Band gap
- Pb4Pt: 0 eV
- BaSbPt: 0 eV